PbSe0.5Te0.5 (Eg = 0.3 eV) is a narrow-gap material. Cu2ZnSnS1.84Se2.16 (Eg = 1.27 eV) is a semiconductor. Eg(Li2ZnGeSe4) = 2.5 eV. Zn0.51Mn0.49Ga2Se4's forbidden gap is around 2.38 eV.